| Compound | Eg (eV) |
|---|---|
| Pb14As6S23 | 1.38 |
| AsRh | 0 |